Band gap
- Zn0.59Be0.41Se: 3.64 eV
- SnZrSe₃: 1.07 eV
- BaGa₂SnSe₆: 1.95 eV
- lead monoselenide: 0.27 eV
- TlGaSn₂Se₆: 1.86 eV
- AgAlGeSe₄: 2.02 eV